B4NdRh4 is metallic, so its forbidden gap is 0 eV.

The forbidden gap of B2O3 is 9.0 eV.

The forbidden gap of InBO3 is 5.3 eV.

With a forbidden gap of 2.0 eV, BP is a semiconductor.

CrB2 has a forbidden gap of 0 eV. It is a metal.

Cd12Ge17B8O58's forbidden gap is about 4.27 eV.

How wide is the forbidden gap in B6P? It's 3.3 eV.

Ba2B5O9Cl exhibits a forbidden gap of 6.56 eV.

For CeCrB4, the forbidden gap is zero.

The forbidden gap of YNi4B is 0 eV, as it is metallic.